Experimental results

Measurements on C (P63/mmc, monolayer, single-layer graphene) yield a work function of 4.57 eV.

Measurements on Cu3P (P63cm) yield a work function of 5.2 eV.

By experiment, one obtains for Al (Fm-3m, (100) face) a work function of 4.42 eV.

Measurements on SiPt2 (I4/mmm) yield a work function of 5.17 eV.

Measurements on Ge2Sb2Te5 (Fm-3m, surface, (111) face, metastable rock salt) yield a work function of 5.1 eV.

By experiment, one obtains for C (P63/mmc, monolayer, graphene) a work function of 4.46 eV.

Measurements on Os (P63/mmc) yield a work function of 4.83 eV.

By experiment, one obtains for In (I4/mmm, film, 300 K) a work function of 4.02 eV.